Some typical values of the energy gap are 2.3 eV for Tl2GeS3, 2.74 eV for rubidium germanium tribromide, 0 eV for CeTiGe, 2.2 eV for ZGP, 0 eV for Mo3Ge and 0.59 eV for Ge0.914Sn0.086.